Band-gap energy
- BaZrN2: 1.97 eV
- barium aluminate (BaAl2O4): 5.8 eV
- Ba3Sc0.5In1.5O5Cu2S2: 2.09 eV
- Ba3In2Ag2Se2O5: 1.44 eV
- BaCu3GaS4: 2.2 eV
- BaSn2S5: 2.35 eV
- BaScCuS3: 2.06 eV
- BaCd2P2: 1.46 eV
- BaNbO2N: 1.7 eV
- barium bismuth niobate (BaBi2Nb2O9): 3.3 eV